Ag5Zn8 is a metal ($E_g$ = 0 eV).

What is the band gap of YbAl2? It has none, as it is a metal.

YbAgCu4 is a metallic conductor, and has no band gap.

Pb3Yb is metallic, so its band gap is 0 eV.

The band gap in NaYbS2 amounts to around 2.7 eV.

Consider Yb2S3, which has a band gap of 2.38 eV.

The accepted value for the band gap of YbNbO4 is 4.9 eV.

The band gap of YbRh2Si2 is 0 eV, as it is metallic.

How wide is the band gap in YbSe? It's about 1.35 eV.

Ge2Pd2Yb is metallic, so its band gap is 0 eV.